Cd2Re2O7 is a metal (Eg = 0 eV).

CsLiMoO4 is a wide-gap material whose band gap is approximately 4.2 eV.